Values from experiment

- TaSe2 (P63/mmc, 3-layer polytype): Charge-density-wave ordering temperature of TaSe2 after the change from 2H to 3R (R3m) stacking (absolute value; about 120 K for 2H in the same study): value (experimental) 114 K